The conduction band of Na8Sn2(Ge2S6)2 lies 2.06 eV above its valence band.

Niobium digermanide is a metallic conductor, and has no band gap.

Ca3GeO is a semiconductor with a band gap of 0.8 eV.

For Ba3Ge2O4Te3, $E_g$ = 2.08 eV.

Hf3Ge2 has no band gap: it is a metal.

UCoGe is a metal ($E_g$ = 0 eV).

Ru2Ge3 (high-temperature) is characterized by a band gap of around 0.34 eV.

Consider BGGS (BaGa2GeS6), which has a band gap of approximately 3.26 eV.

YFe2Ge2 has a band gap of 0 eV. It is a metal.

What is the band gap of YNiGe3? It has none, as it is a metal.